Cu2CdGeS1.6Se2.4
Band gap: 1.61 eV

Cu₂S (chalcocite)
Band gap: 1.2 eV

Hf₃Co(CuS₄)₂
Band gap: 0.22 eV

NdCuTeO
Band gap: 2.26 eV

CuSnCrS₄
Band gap: 0.9 eV

Cu₂OSeO₃
Band gap: 2.5 eV